Some typical values of the gap are 0 eV for AsOsZr, 0 eV for Zr3Sn, 0 eV for Zr2Al, 3.0 eV for BaZr0.84Fe0.16O3, 1.65 eV for Zr0.8Ti0.2S3, 0 eV for zirconium mononitride (ZrN), 0.1 eV for zirconium(II) iodide, 0 eV for IrSiZr, 1.6 eV for Zr3N4 (I-43d) and 0 eV for OsZrP.